Experimental results

In the laboratory, Ba3YRu2O9 (P63/mmc, 6-layer polytype, powder, 3.5 K) shows a unit cell of a = 5.856 Å, c = 14.459 Å.